| Crystal | Eg (eV) |
|---|---|
| Lu0.5Tb0.5VO4 | 3.0 |
| TbB₁₂ | 0 |